The band gap is 5.5 eV for lutetium oxide (Lu₂O₃), 0 eV for lutetium dihydride, 1.26 eV for La₃LuSe₆, 1.56 eV for Lu₂NiMnO₆, 0 eV for LuRh₂, 0 eV for lutetium monobismuthide, 1.75 eV for Lu0.5Sc0.5FeO3, 4.2 eV for lutetium iodide (LuI₃), 0 eV for LuAu and 5.53 eV for lutetium gallium garnet (Lu₃Ga₅O₁₂).